Laboratory data

Be3P2 (Ia-3) was studied experimentally, and its unit cell equals a = 10.15 Å.
As measured, C4H5N2O (P21/c, 133 K) is found to have a unit cell of 8.92 Å³ per atom.
As measured, Pu2IO10 (P21/c, 203 K) is found to have a unit cell of 16.76 Å³ per atom.
As measured, K2NiH12C6O12 (C2/m, 293 K) is found to have a unit cell of 10.70 Å³ per atom.
As measured, Ga3Co (P42/mnm) is found to have a unit cell of a = 6.26 Å, c = 6.26 Å, 15.33 Å³ per atom.
LiInSe2 (Pna21, powder) was studied experimentally, and its unit cell equals c = 6.8 Å.
As measured, MnO (Fm-3m) is found to have a unit cell of a = 4.444 Å, 10.97 Å³ per atom.
C7NF5 (Cmce, 180 K) was studied experimentally, and its unit cell equals a = 7.686 Å, b = 9.518 Å, c = 18.348 Å, 12.91 Å³ per atom.
TlNbF6 (R-3, powder) was studied experimentally, and its unit cell equals c = 7.853 Å.
Mg2Au (Pnma) was studied experimentally, and its unit cell equals a = 6.114 Å, b = 4.52 Å, c = 8.256 Å, 19.01 Å³ per atom.
As measured, Ga2O3 (R-3c, film) is found to have a unit cell of a = 4.975 Å, c = 13.461 Å.
Na2B4H20O17 (C2/c) was studied experimentally, and its unit cell equals 8.61 Å³ per atom.
Mo6H20Cl14O9 (C2/c) was studied experimentally, and its unit cell equals 14.92 Å³ per atom.
CH2ON3 (C2/c, 150 K) was studied experimentally, and its unit cell equals 9.95 Å³ per atom.
Mn3As2H26S8N10 (C2/c, 153 K) was studied experimentally, and its unit cell equals 12.19 Å³ per atom.
As measured, SmCuO2 (R-3m) is found to have a unit cell of a = 3.66 Å, c = 17.08 Å, 16.51 Å³ per atom.
As measured, BaC2S2O6F6 (C2/c) is found to have a unit cell of 14.97 Å³ per atom.
As measured, Ba1.98Eu0.02SiO4 (Pnma) is found to have a unit cell of b = 5.809 Å.
As measured, Tm4CdIr (F-43m, powder) is found to have a unit cell of a = 13.357 Å.
As measured, UCoAs2 (P4/nmm) is found to have a unit cell of a = 3.962 Å, c = 9.149 Å, 17.95 Å³ per atom.
TiPtGe (Pnma) was studied experimentally, and its unit cell equals a = 6.371 Å, b = 3.857 Å, c = 7.537 Å.
BaTeMo2O9 (P21, 293 K) was studied experimentally, and its unit cell equals 14.07 Å³ per atom.
As measured, NaLuS2 (R-3m) is found to have a unit cell of a = 3.887 Å, c = 19.706 Å.
VH6C2NO3 (P21/c, 293 K) was studied experimentally, and its unit cell equals 8.82 Å³ per atom.